Table 3. Band-gap energy of some solids
Material	Eg (eV)
AuZn3	0
K2ZnS2	3.9
ZnP2 (P41212)	2.21
ZnGeP2	2.2
ZnHg3S2Cl4	2.65
LiZnP	2.04
Sr2ZnTeO6	4.14
ZnSiAs2	1.7
Zn3WN4	4.0
CsDyZnS3	3.84